Some typical values of the band gap are 0.89 eV for In2Cu0.9AgTe4, 0.6 eV for YCuTe2, 0 eV for CuSeTe, 1.66 eV for GaTe, 3.76 eV for Sr2Ni0.8Zn0.2TeO6 and 0 eV for Sc6NiTe2.